Reported measurements

- Ag3SBr (Pm-3m, film, cubic anti-perovskite, photothermal deflection spectroscopy): band gap (experimental) 0.97 eV
- CdCu2SnS4 (I-42m): band gap (experimental) 1.45 eV
- ErNi0.96Sb (F-43m, 88% dense, thermal gap from a two-channel fit of resistivity): band gap (experimental) 0.1 eV
- Cu6PS5Cl (F-43m, powder, UV-vis-NIR diffuse reflectance): band gap (experimental) 2.22 eV
- ZnGeP2 (I-42d, experimental pseudodirect gap quoted from Landolt-Börnstein): band gap (experimental) 2.05 eV
- BaSi2 (Pnma, film, 500 nm, indirect absorption edge from photocurrent spectrum, 295 K): band gap (experimental) 1.18 eV
- NaBiMoWO8 (I41/a, optical absorption): band gap (experimental) 3.24 eV
- Cu0.59Ga0.575Ge0.42S2 (I-42d, diffuse reflectance, 295 K): band gap (experimental) 2.41 eV